Table 6. Band gap of some solids
Material	Eg (eV)
Mg2Ge0.4Si0.6	0.75
CaMg₂N₂	3.2
Zn0.5Mg0.5Ga2O4	4.75
MgB₇	1.9
MgB₂	0
Cs₂MgGe₃Se₈	2.04